Zn0.5Mg0.5Ga2O4 exhibits a bandgap of about 4.75 eV. With a bandgap of approximately 2.96 eV, MgGa2Se4 (I-4) is a semiconductor. CeAl2Ga2 is metallic, so its bandgap is 0 eV. BaGa2Sb2 has a bandgap of 0.35 eV. GaP0.8As0.2 exhibits a bandgap of approximately 2.2 eV. EuGa2Te4 is a semiconductor with a bandgap of about 1.1 eV.